Table 7. Gap of some solids
Material	$E_g$ (eV)
KP₁₅	1.8
K₂PtI₆	1.36
K₃Ta₃Si₂O₁₃	4.1
K₈Na₃Tl₁₃	0